Values from experiment

formula & method & value [cm-1] \\
\hline
ZrS3 (P21/m): Raman wavenumber of the Ag(3) mode with all Zr replaced by Ti (x = 1, TiS3); it rises nearly linearly with x in Zr1-xTixS3 from 154 cm-1 in ZrS3 & experiment & 179 \\
Ga2O3 (R-3c, film): Frequency of the upper A2u infrared TO phonon of corundum Ga2O3 with 36% of Ga replaced by Al; up from 545.0 cm-1 with no Al & experiment & 559.4 \\
LiIO3 (P63): Magnitude of the cubic crystal-field parameter Dq of dilute Co2+ on the octahedral Li site of alpha-LiIO3, from its d-d optical spectrum (the t2g-eg splitting of the Co 3d levels is 10 Dq; this is not a change of the host's band gap) & experiment & 797 \\
In2O3 (Ia-3): O-H stretching frequency of the dilute interstitial hydrogen shallow donor (H+ bound to O, not H on an O site) in In2O3 at low temperature & experiment & 3306 \\